C22H18NPCuI possesses a band gap of 2.3 eV. Cesium tellurium iodide is known to have a band gap of 1.5 eV. Mo6Te6I2 is a metallic conductor, and has no band gap. The band gap is 4.75 eV in zinc diiodide (ZnI2), against 4.33 eV in Cs3ZnI5. TeI (α) has a band gap of 1.32 eV. Cs2NaScI6 has a wider band gap (3.1 eV) than Cs2TiI2Br4 (1.38 eV). Consider SnI2(O3F)2, which has a band gap of about 4.08 eV. The band gap in lithium iodate amounts to around 4.37 eV.